What is the bandgap of BiPdTe? It has none, as it is a metal.

$E_g$(Bi2Te3) = 0.15 eV.

Take the bandgap of HgIn2Te4 to be around 0.86 eV.

The conduction band of Ba2TeO lies 2.93 eV above its valence band.

Pb0.975Na0.025Se0.5S0.25Te0.25's bandgap is approximately 0.28 eV.

ZnGaTe2's bandgap is 1.2 eV.